YbFe2Al10 has no band gap: it is a metal. What is the band gap of Pb3Yb? It has none, as it is a metal.